Gap
- Cd2P3I: 1.74 eV
- HgIBr: 2.7 eV
- La2C2I2: 0 eV
- BiI: 0.14 eV
- CdI2: 3.5 eV
- CuTe2I: 1.2 eV
- AsI3(S8)3: 2.31 eV
- CsI: 6.2 eV
- BaPd(IO3)4: 1.97 eV
- Sb0.4Bi0.6SeI: 1.34 eV